| Crystal | Band-gap energy (eV) |
|---|---|
| Al0.9In1.1Se3 | 2.3 |
| Ce3In | 0 |
| zinc indium telluride | 1.4 |
| InMg3 | 0 |
| indium (In) | 0 |
| Ti2In5 | 0 |
| In0.82Ga0.18As | 0.54 |
| BaIn2O4 | 2.8 |
| Ga0.6In0.4As | 0.9 |
| In2FeS4 | 1.38 |